Cu2EuGeS4
Band gap: 2.32 eV

CsEuCl3
Band gap: 2.91 eV

EuRhIn
Band gap: 0 eV

Eu2Ga3Ir
Band gap: 0 eV

EuCdGeS4
Band gap: 2.5 eV

CsPbCO3F
Band gap: 4.15 eV